- Pd3Fe (Fm-3m, atomically disordered fcc): bulk modulus (lab-measured) 176.8 GPa
- GeSe (Pnma): bulk modulus (lab-measured) 37.9 GPa
- TiO2 (I41/amd, anatase, 298 K): bulk modulus (lab-measured) 179 GPa
- MnS2 (Pa-3, powder, pyrite, 300 K): bulk modulus (lab-measured) 65.9 GPa
- BaAl9Fe2 (P6/mmm, powder, 295 K): bulk modulus (lab-measured) 75 GPa
- Ag (Fm-3m): bulk modulus (lab-measured) 101 GPa
- YFe4P12 (Im-3, powder): bulk modulus (lab-measured) 144 GPa
- CeCu2Si2 (I4/mmm, powder): bulk modulus (lab-measured) 112 GPa
- SiC1.017B0.015 (P63mc, 6-layer polytype, 98% dense, 293 K): bulk modulus (lab-measured) 203 GPa
- Eu(CdAs)2 (P-3m1, powder): bulk modulus (lab-measured) 60 GPa
- Li1.99Cs0.01Sr0.97Eu0.03SiO4 (P3121): bulk modulus (lab-measured) 86.94 GPa
- SnS (Pnma, polycrystal, 97% dense): bulk modulus (lab-measured) 38.68 GPa
- Gd (P63/mmc): bulk modulus (lab-measured) 37.9 GPa
- KAlSi3O8 (I4/m, tetragonal hollandite): bulk modulus (lab-measured) 180 GPa
- Cs2SnBr6 (Fm-3m, powder): bulk modulus (lab-measured) 11 GPa
- LaMnO3 (Pnma, powder, orthorhombic perovskite, 300 K): bulk modulus (lab-measured) 100 GPa
- CsH (Fm-3m): bulk modulus (lab-measured) 7.6 GPa
- Ta0.904W0.096 (Im-3m, 298 K): bulk modulus (lab-measured) 205.1 GPa
- Na0.54Mn2O4(H2O)1.5 (P-1, powder, triclinic layered birnessite, 300 K): bulk modulus (lab-measured) 60 GPa
- CrO2 (P42/mnm, powder): bulk modulus (lab-measured) 235 GPa
- TiO2 (Pbcn): bulk modulus (lab-measured) 206 GPa
- MoB2 (P6/mmm, powder): bulk modulus (lab-measured) 317 GPa
- Pd3Fe (Pm-3m, atomically ordered cubic (Cu3Au type)): bulk modulus (lab-measured) 188 GPa
- HoVO4 (I41/a, powder): bulk modulus (lab-measured) 160 GPa
- PrO2 (Fm-3m, powder): bulk modulus (lab-measured) 187 GPa
- Bi2S3 (Pnma): bulk modulus (lab-measured) 36.6 GPa
- TaP (I41md): bulk modulus (lab-measured) 225 GPa
- B13C2 (R-3m, trigonal boron carbide, ordered, 293 K): bulk modulus (lab-measured) 239 GPa
- Ca(OH)2 (P-3m1, trigonal portlandite (brucite group)): bulk modulus (lab-measured) 39.6 GPa
- Si3N4 (Fd-3m, powder, cubic spinel (gamma)): bulk modulus (lab-measured) 290 GPa
- LiAg3(RhO3)2 (C2/m, powder, 293 K): bulk modulus (lab-measured) 106 GPa
- Fe3P (I-4, 300 K): bulk modulus (lab-measured) 162.1 GPa